K(NiS)₂ is a metal, with no band gap. Another example is KInSn₂S₆, with a band gap of about 2.17 eV. Na₂KSb has a band gap of around 1.0 eV. NaK₃Sn₃Se₈ has a band gap of approximately 2.2 eV.